Experimental results

## WS1.4Se0.6 (P63/mmc, 1 layer, micro-photoluminescence peak)
Experimental results
optical gap: 1.81 eV

## SnO2 (P42/mnm, film, tetragonal (rutile, cassiterite), UV-Vis-NIR transmission)
Experimental results
optical gap: 3.74 eV

## CuWO4 (P-1, from a fit that assumes an indirect gap, at room temperature, by optical absorption, on a single crystal)
Experimental results
optical gap: 2.3 eV

## Ag2MoO4 (Fd-3m, the highest of five samples, the lowest being 3.30 eV, at an unstated temperature, by diffuse reflectance, on a powder)
Experimental results
optical gap: 3.38 eV

## WSe2 (P63/mmc, nanostructure, 1 layer, photoluminescence, 5 K)
Experimental results
optical gap: 1.75 eV

## Cu2OSeO3 (P213, roughly, the onset of charge-transfer excitations, at 15 K, by spectroscopic ellipsometry, on a single crystal)
Experimental results
optical gap: 2.5 eV

## Cd0.95Ni0.05O (Fm-3m, film, optical transmittance)
Experimental results
optical gap: 2.57 eV

## CsCu2Cl3 (Cmcm, film, optical absorption, 90 K)
Experimental results
optical gap: 4.33 eV